For EuIr₄In₂Ge₄, $E_g$ = 0.26 eV.

The band gap of InNi₃ is 0 eV, as it is metallic.

With a band gap of 1.92 eV, Ga0.90In0.10Se is a semiconductor.

Consider In(PO₃)₃, which has a band gap of 5.6 eV.

For InAs0.4Sb0.6, $E_g$ = 0.1 eV.

For indium digermanate, the band gap is around 4.43 eV.

With a band gap of approximately 0.99 eV, AgIn₅Te₈ (alloy) is a semiconductor.

Ga1.04In0.96P2 has a band gap of 1.9 eV.

Another example is Bi₂InTaO₇, with a band gap of about 2.81 eV.

Take the band gap of Hg₅In₂Te₈ to be 0.7 eV.